Gallium(III) antimonide is a semiconductor. Its band gap is about 0.7 eV. NaSbSe2 is a semiconductor. Its band gap is around 1.3 eV. The band gap of InSbSe3 is around 1.1 eV. MgTi(NiSb)2 has a band gap of 0.22 eV. The band gap in RbSb amounts to about 0.88 eV. How wide is the band gap in antimony(III) telluride? It's about 0.3 eV. Sb2PbO6's band gap is 3.54 eV. TmNiSb and thallium antimony sulfide (TlSbS2) have band gaps of 0.26 and 1.56 eV, respectively. RhAsS possesses a band gap of around 1.2 eV.